Band gap
- Na0.5Bi2.5Nb2O9: 3.46 eV
- NaI: 5.9 eV
- Na2SrGeS4: 3.8 eV
- NaAg2: 0 eV